Laboratory data

compound & method & unit cell \\
\hline
ThIrGe (Pnma, powder, TiNiSi-type orthorhombic, 300 K) & experiment & a = 7.23 Å, b = 4.38 Å, c = 7.71 Å \\